How wide is the band gap in YVO4? It's 3.7 eV. UPdSn has no band gap: it is a metal. UPt4Ir is a metal, with no band gap. UCoGa is a metal ($E_g$ = 0 eV). How wide is the band gap in UO2? It's 2.1 eV. For Ni2SnU2, the band gap is zero.